Some typical values of the gap are 0.5 eV for PtAs2, 0 eV for UPt, 0 eV for Pt3Th7, 1.36 eV for K2PtI6, 0 eV for Mn3Pt and 0 eV for CePt2Sn2.